| Material | Energy gap (eV) |
|---|---|
| K₂FeGe₃Se₈ | 1.95 |
| K₂Cd₂Te₃ | 1.93 |
| tetrapotassium hexaniobate | 3.3 |
| KSnAs | 0.65 |
| potassium lead chloride | 4.79 |
| K₂Ag₂SnSe₄ | 1.8 |
| K₁₀Zn₄Ge₄S₁₇ | 3.34 |
| KCu₄S₂Te | 0 |
| K₂ZnTe₂ | 3.0 |
| KOs₂O₆ | 0 |